Pb4(BO3)2SO4 is a wide-gap material with a bandgap of 3.65 eV. It takes 1.42 eV to lift an electron across the bandgap of SrCuO2. Bi2O2(BO2(OH)) is a semiconductor with a bandgap of around 2.85 eV. Another example is Ba2PbO4, with a bandgap of 1.7 eV. For Ba2SrSc2Cu2S2O5, $E_g$ = 3.12 eV. K3GeS3(OH)(H2O)'s bandgap is 3.7 eV. Pr2Ru2O7's bandgap is 0.25 eV. AgMnO2 is known to have a bandgap of 1.43 eV. It takes around 2.5 eV to lift an electron across the bandgap of Cu2OSeO3. LaMg0.6667Ta0.3333O3's bandgap is 4.6 eV.